{"formula": "Ni2P (P-62m, powder): Approximate greatest share of Ni that Co can replace in hexagonal Ni2P at 800 °C, beyond which the orthorhombic Co2P-type phase appears", "source": "experimental", "value [mol% Co2P]": 75}